Band gap
- holmium ferrite: 2.07 eV
- RbZn2BO3Cl2: 6.26 eV
- BiZn2VO6: 2.4 eV
- Ga4B2O9: 4.46 eV
- Pb2Nb2Se4O15: 3.15 eV
- manganese metavanadate: 1.31 eV